Laboratory data

Ca3GeO (Pnma) by measurement -> unit cell a = 6.689 Å, b = 9.451 Å, c = 6.681 Å, 21.12 Å³ per atom
YTl (Pm-3m) by measurement -> unit cell a = 3.751 Å, 26.39 Å³ per atom
Yb5Cu11Sn8 (Pmmn) by measurement -> unit cell a = 4.427 Å, b = 22.657 Å, c = 9.321 Å, 19.48 Å³ per atom
CoH7C2NCl2O2 (P212121, 170 K) by measurement -> unit cell a = 7.057 Å, b = 12.321 Å, c = 17.97 Å, 13.02 Å³ per atom